- C11H8O4 (P-1, 173 K): unit cell (measured) 10.00 Å³ per atom
- C3H3O2N2 (P21/c, 293 K): unit cell (measured) 10.47 Å³ per atom